RbEuAsS₃
Band gap: 2.0 eV

EuRu₄Sb₁₂
Band gap: 0 eV

K₂EuSiSe₅
Band gap: 2.0 eV

Eu₂CuO₄
Band gap: 1.7 eV

europium dihydride (EuH₂)
Band gap: 1.85 eV

EuAuAs
Band gap: 0 eV